Dy(FeGe)2 is a metal, with no energy gap. The energy gap in Dy4GaSbS9 amounts to 2.58 eV.